For Zr4Rh2O, the band gap is zero.

ZnTa2O6 possesses a band gap of about 4.36 eV.

Ag2SeO3 and Sr2WO5 have band gaps of 3.72 and 4.0 eV, respectively.